{"formula": "Al1.04Fe0.01Cu0.01As0.96O4 (P3121, load 0.196 N)", "source": "experimental", "Vickers hardness [GPa]": 4.3}
{"formula": "PtSb2 (Pa-3)", "source": "experimental", "Vickers hardness [GPa]": 7.5}
{"formula": "ThC0.99 (Fm-3m, load 1.96 N)", "source": "experimental", "Vickers hardness [GPa]": 8.3}
{"formula": "Er2Sn2O7 (Fd-3m, polycrystal)", "source": "experimental", "Vickers hardness [GPa]": 14}
{"formula": "NiSb2 (Pnnm, load 0.049 N)", "source": "experimental", "Vickers hardness [GPa]": 4.1}
{"formula": "V1.82Fe0.08Cr0.07Mn0.03O3 (R-3c, load 0.49 N)", "source": "experimental", "Vickers hardness [GPa]": 18}
{"formula": "MnWO4 (P2/c, (010) face, load 0.98 N)", "source": "experimental", "Vickers hardness [GPa]": 3}
{"formula": "Ag (Fm-3m)", "source": "experimental", "Vickers hardness [GPa]": 0.25}
{"formula": "TiO2 (P42/mnm)", "source": "experimental", "Vickers hardness [GPa]": 9.3}
{"formula": "B12S (R-3m, polycrystal)", "source": "experimental", "Vickers hardness [GPa]": 33}
{"formula": "W (Im-3m)", "source": "experimental", "Vickers hardness [GPa]": 3}
{"formula": "W2B (I4/mcm, load 0.49 N)", "source": "experimental", "Vickers hardness [GPa]": 24}
{"formula": "Ta0.9416Re0.0584 (Im-3m)", "source": "experimental", "Vickers hardness [GPa]": 2.9}
{"formula": "Bi2S3 (Pnma, load 0.98 N)", "source": "experimental", "Vickers hardness [GPa]": 0.66}
{"formula": "Y4Al2O9 (P21/c, polycrystal)", "source": "experimental", "Vickers hardness [GPa]": 11}
{"formula": "Pt0.048Mo0.952 (Im-3m, load 9.81 N, 300 K)", "source": "experimental", "Vickers hardness [GPa]": 6.6}
{"formula": "PuNi3 (R-3m, polycrystal, load 0.245 N)", "source": "experimental", "Vickers hardness [GPa]": 4.9}
{"formula": "Ir1.98W1.02 (P63/mmc)", "source": "experimental", "Vickers hardness [GPa]": 15}
{"formula": "Fe5Zn21 (F-43m)", "source": "experimental", "Vickers hardness [GPa]": 5}
{"formula": "B12Se (R-3m, polycrystal)", "source": "experimental", "Vickers hardness [GPa]": 33}
{"formula": "TiO2 (Pbca, load 0.98 N)", "source": "experimental", "Vickers hardness [GPa]": 8.2}
{"formula": "HfNbTa (Im-3m, load 2.94 N)", "source": "experimental", "Vickers hardness [GPa]": 3.1}
{"formula": "Ni2B (I4/mcm)", "source": "experimental", "Vickers hardness [GPa]": 14}
{"formula": "Ta0.9708Re0.0292 (Im-3m)", "source": "experimental", "Vickers hardness [GPa]": 2}
{"formula": "Sb2S3 (Pnma, load 0.98 N)", "source": "experimental", "Vickers hardness [GPa]": 0.88}
{"formula": "W0.95Ta0.05B (Cmcm)", "source": "experimental", "Vickers hardness [GPa]": 36}
{"formula": "Mg2SiO4 (Pnma)", "source": "experimental", "Vickers hardness [GPa]": 9.5}